| Compound | Band gap (eV) |
|---|---|
| CdTe | 1.48 |
| RuSbTe | 0.5 |
| In8S2.82Te12.18 | 1.12 |
| Cd4HgTe5 | 1.05 |